| formula | value [GPa], experimental |
|---|---|
| BaMg(CO3)2 (R-3m, 295 K): Hydrostatic pressure (±0.04 GPa) above which trigonal norsethite transforms to the monoclinic C2/c phase at room temperature, a weakly first-order transition. The starting phase is R-3c, the c-doubled room-temperature superstructure of R-3m | 2.32 |
| P (R-3m, rhombohedral A7 to simple cubic, 300 K): rhombohedral to simple cubic, from disappearance of Raman modes | 11 |
| RbMnF4 (Pbcm, powder, orthorhombic to monoclinic, 300 K): orthorhombic Pmab to monoclinic | 4.5 |
| SrO (Fm-3m): Pressure at which SrO transforms from the B1 (NaCl-type) to the B2 (CsCl-type) structure on static compression (ruby fluorescence scale, uncertainty 4 GPa) | 36 |
| AlAs (F-43m): Equilibrium pressure of the first-order transition of AlAs from zinc blende to the NiAs structure under compression (±5 GPa; reversible, with large hysteresis) | 7 |
| SiO2 (P3121, 873 K): Elastic constant C11 of quartz after heating changes it from trigonal alpha (P3121/P3221) to hexagonal beta (P6222/P6422), at 600 °C. An absolute value, not a difference; up from 88.2 GPa in the same crystal as alpha-quartz at 19 °C | 119.1 |
| Zr (P6/mmm): Pressure at which the omega phase transforms to the bcc beta phase in Zr with 20 at.% Hf, marked by a jump in superconducting Tc; it rises with Hf content (40.9 GPa at 33 at.% Hf) | 35 |
| ZrS2 (P-3m1): Pressure at which 1T-ZrS2 transforms irreversibly, on compression, to another semiconducting phase with a smaller band gap | 3 |
| SnS2 (P-3m1, powder): Hydrostatic pressure at which SnS2, on compression, undergoes a reversible coupled structural and electronic transition, seen as a splitting of the Eg Raman mode and attributed by the authors to closure of the band gap | 33.4 |
| ZrO2 (P42/nmc, nanostructure, 295 K): Pressure at which the continuous change of tetragonal ZrO2 to the cubic fluorite structure appears complete (tetragonal distortion gone) on compression at room temperature | 30 |
| ZnO (Fm-3m, powder): Zero-pressure isothermal bulk modulus of rocksalt (B1) ZnO at room temperature (Birch fit, B0' = 9.5); higher than the 136 GPa measured for wurtzite (B4) ZnO in the same study | 170 |
| BaC2 (I4/mmm, powder): Pressure at which tetragonal I4/mmm BaC2 (sixfold coordination) transforms reversibly, on compression, to the rhombohedral R-3m phase (eightfold coordination, distorted CsCl type); R-3m is the high-pressure phase | 4 |